| composition | value [mJ/m^2], lab-measured |
|---|---|
| CrCoNiFe (Fm-3m, fcc solid solution, 77 K): earlier neutron value at 77 K | 13 |